Laboratory data

formula & method & unit cell \\
\hline
RbDy2CuSe4 (Cmcm) & experiment & a = 4.12 Å, b = 14.08 Å, c = 14.29 Å, 25.9 Å³ per atom \\
RbEr2Cu3S5 (Cmcm, 153 K) & experiment & a = 3.93 Å, b = 13.9 Å, c = 16.35 Å \\
AlH3 (Cmcm, powder) & experiment & a = 6.47 Å, b = 11.12 Å, c = 6.56 Å \\
ZrGe3C3N2O9 (P21/c) & experiment & 15.8 Å³ per atom \\